| composition | value [degC], measured |
|---|---|
| LaNbO4 (I41/a, polycrystal, 91% dense): Ferroelastic transition temperature (tetragonal scheelite above, monoclinic fergusonite below) of LaNbO4 with 20% of Nb replaced by Ta and 2% of La by Sr; Ta raises it from about 500 degC in pure LaNbO4 | 634 |
| BaTiO3 (Amm2, polycrystal): Ferroelectric Curie temperature (polar order lost at the tetragonal-to-cubic transition, above the orthorhombic range) with 1.5% of Ti replaced by Ru, down from 120 °C quoted for pure BaTiO3 | 110 |